KLaGeS₄ is known to have a band gap of about 3.4 eV. Ge₃₀P₁₆Te₈ is a semiconductor with a band gap of 0.62 eV. Consider Ag0.5Ga0.5Ge0.5Se2, which has a band gap of 1.86 eV. ZnGeP₂ exhibits a band gap of 2.2 eV. Mo₅Ge₃ is a metallic conductor, and has no band gap. The band gap of ZnGa₂GeN₄ is about 3.02 eV. Hg₂GeTe₄ is a narrow-gap material. Its band gap is around 0.4 eV. For YbCu₂Ge₂, the band gap is zero. Cd₄GeS₆ ($E_g$ = 2.52 eV) is a semiconductor. With a band gap of around 1.7 eV, Tl₂GeSe₃ is a semiconductor.